Reported measurements

formula, source, value [mol% Ag2S]
"PbS (Fm-3m, 970 K): Equilibrium solubility limit of silver in solid PbS at 970 K, as mol% of Ag2S dissolved (an upper bound)", measured, 0.4